Table 4. Band gap of some solids
Material	E_g (eV)
TlSbS₂	1.56
CrAg(PS₃)₂	1.32
Ba₃In₂Cu₂S₂O₅	1.77
Pb0.8Sn0.2S	1.22